Consider cadmium metastannate, which has a gap of about 3.0 eV.

For cadmium selenochromite, $E_g$ = 1.3 eV.

$E_g$(CsCdAuS₂) = 3.06 eV.

Cd0.877Zn0.123Te is a semiconductor whose gap is approximately 1.58 eV.

Cu2CdGeS0.8Se3.2 is a semiconductor with a gap of about 1.45 eV.

Cd₅Te₄Se exhibits a gap of 1.43 eV.